What is the band gap of Cs2FeP2Se6? It is 2.02 eV. For CsNdNb2O7, the band gap is 3.64 eV.